Measured properties

composition & method & value [cm-1 per unit x] \\
\hline
InAs (F-43m, film): Slope of the InAs-like zone-centre LO phonon frequency with Sb fraction x in fully relaxed InAs1-xSbx; negative means the mode softens as Sb replaces As & experiment & -32 \\